Al0.9In1.1Se3 has a 2.3 eV bandgap.

The accepted value for the bandgap of Cu1.1Al0.9Se1.9 is around 2.61 eV.

Si4Al2O2N6 has a bandgap of around 6.2 eV.

What is the bandgap of Au2Al? It has none, as it is a metal.

CeAlPd is a metallic conductor, and has no bandgap.

UPd2Al3 has no bandgap: it is a metal.